Measured properties

composition, source, superconducting temperature [K]
NbTe2 (C2/m), lab-measured, 0.74
"Nb2AlC (P63/mmc, roughly)", lab-measured, 0.44
"AuSn4 (Aea2, by heat capacity, on a single crystal)", lab-measured, 2.4
LuIn3 (Pm-3m), lab-measured, 0.24